What is the forbidden gap of Cs? It has none, as it is a metal.

Another example is CsSn0.28Ge0.72Br3, with a forbidden gap of 2.3 eV.

Cs2PtBr6's forbidden gap is approximately 1.88 eV.

Cs2SnI0.43Cl5.57 is a wide-gap material with a forbidden gap of about 3.32 eV.

CsCe2CuSe4 is characterized by a forbidden gap of 1.55 eV.

Cs2SnI5.28Br0.72 has a 1.29 eV forbidden gap.